Band gap
- lithium chloride (LiCl): 9.4 eV
- rubidium germanium trichloride (RbGeCl₃): 3.9 eV
- Ba₄Ge₃S₉Cl₂: 2.91 eV
- silver monochloride (AgCl): 3.2 eV
- CuAlBr₃Cl: 4.39 eV
- lanthanum trichloride (LaCl₃): 7.0 eV
- Ca₃Cu₂O₄Cl₂: 1.4 eV
- chromium trichloride (CrCl₃): 3.0 eV
- cesium nonachlorodibismuthate: 3.28 eV
- CeClO: 3.05 eV